| Crystal | Eg (eV) |
|---|---|
| Ba0.999Eu0.001ClI | 6.26 |
| CsEuBr3 | 2.9 |
| EuAgSeF | 2.11 |
| CsEuAsS3 | 2.0 |
| EuNbO4 | 4.73 |
| EuCo2P2 | 0 |
| Eu2O3 | 4.3 |
| CsEuCl3 | 2.91 |
| Lu2EuSe4 | 1.7 |
| Eu3Ag2Ge2Se8 | 2.0 |